{"formula": "TiCo (Pm-3m): Lower end of the range of Fe fraction (x = 0.4 to 0.8 in TiFexCo1-x, Fe in place of Co) over which the magnetisation measured down to 4.2 K is that of a weak itinerant ferromagnet", "source": "experimental", "value [Fe fraction x in TiFexCo1-x]": 0.4}